It takes 2.2 eV to lift an electron across the band gap of Li₂CdSnSe₄.

For Li₂CoSn₃S₈, Eg = 1.36 eV.

BaGa₂SnSe₆ is characterized by a band gap of about 1.95 eV.

Take the band gap of BaSnS₂ to be 2.4 eV.

Ag₃Sn is a metallic conductor, and has no band gap.

The valence and conduction bands of Li₂NiSn₃S₈ are separated by approximately 1.35 eV.

Pd₃Sn₂ has no band gap: it is a metal.

Cu2ZnSn0.1Ge0.9S4 is a semiconductor. Its band gap is around 2.2 eV.

SnZrSe₃ has a 1.07 eV band gap.

SnMo₆S₈ is a metallic conductor, and has no band gap.